Dysprosium chromite (DyCrO3) is a wide-gap material whose band gap is approximately 3.28 eV. The conduction band of Dy3GaS6 lies 2.8 eV above its valence band. The band gap in DyOBr amounts to approximately 5.41 eV. With a band gap of 2.58 eV, Dy4GaSbS9 is a semiconductor. The band gap in Cu3DyS3 amounts to 1.6 eV. Dy4Ti(SeO)4 is known to have a band gap of approximately 0.31 eV. For CsDyZnS3, E_g = 3.84 eV. Consider CdDy2S4, which has a band gap of 2.5 eV. How wide is the band gap in dysprosium niobate (DyNbO4)? It's 4.93 eV. Another example is Cu6Si6O24H12, with a band gap of 3.8 eV.